The valence and conduction bands of Dy3GaS6 are separated by 2.8 eV. The bandgap in DyNbO4 amounts to approximately 4.93 eV.